ZnGeGaN3
Band gap: 3.03 eV

Ca3Al2Ge3O12
Band gap: 6.0 eV